Measured properties

## Ba(AsRu)2 (I4/mmm): Antiferromagnetic ordering temperature of BaFe1.55Ru0.45As2, with 77.5% of the Ru replaced by Fe (137 K in BaFe2As2)
Measured results
value: 75 K

## Te2Mo (P21/m): Temperature of the first-order stacking transition from monoclinic 1T' (stable above) to orthorhombic Td (stable below) on cooling, in MoTe2 with 10% of the Mo replaced by W (249 K without W)
Measured results
value: 279 K

## YFeO3 (Pnma, film, 6.5 nm): Néel temperature (canted antiferromagnetic order) of the orthorhombic phase in a 6.5 nm YFeO3 film, lower than the 593 K of a 28 nm film
Measured results
value: 562 K

## V2Ni3O8 (Cmce, powder): Curie-Weiss temperature (negative = antiferromagnetic) of Ni3V2O8 with 10% of the Ni (not V) replaced by Co; smaller in size than the -32 K of the undoped powder
Measured results
value: -17.5 K

## Fe3Si (Fm-3m, powder): Ferromagnetic Curie temperature of Fe3Si without Mn, the x = 0 reference of the Fe3-xMnxSi series
Measured results
value: 849 K

## InSb (F-43m, film): Ferromagnetic Curie temperature of InSb with 11% of the In replaced by Fe
Measured results
value: 200 K

## Na2Mn3Cl8 (R-3m, powder): Third-neighbour Mn-Mn exchange J3b in the kagome plane (across a hexagon), fitted to measured data; H = -sum over pairs (each once) of J Si.Sj plus a fixed dipolar term, spin length sqrt(S(S+1)) with S = 5/2, negative is antiferromagnetic
Measured results
value: -0.12 K

## Zr(MnSn)6 (P6/mmm, powder): Approximate temperature below which the collinear antiferromagnetic order of ZrMn6Sn5.8In0.2 (In in place of 3.3% of the Sn) turns slightly helical; about 70 K without In, and absent with 0.5 or 0.8 In per formula
Measured results
value: 80 K